| Crystal | Bandgap (eV) |
|---|---|
| caesium (Cs) | 0 |
| Cs2SnCl5.6Br0.4 | 3.87 |